Table 4. Gap of some solids
Material	E_g (eV)
AuPb2	0
Pb5Ge3O11	3.2
RbPbCO3F	4.1
PbTe0.45Se0.35S0.2	0.34
PbTa4O11	3.8
Na6Pb3(PS4)4	2.7
Pb2GeSe4	1.42
PbFe12O19	2.3
PbBiO2Br	2.47
Pb3MgNb2O9	3.41